Band gap
- CeSb2: 0 eV
- CeFe2Ge2: 0 eV
- CaCe2S4: 2.15 eV
- CeIr5: 0 eV